The conduction band of BaMoO4 lies 4.43 eV above its valence band.

Another example is Ba2BiInS5, with a band gap of around 1.55 eV.

The conduction band of BaF2 lies 10.59 eV above its valence band.

It takes around 3.2 eV to lift an electron across the band gap of BaCuSF.

The band gap in Ba3GeS5 amounts to approximately 3.0 eV.

BaGa2SnSe6's band gap is 1.95 eV.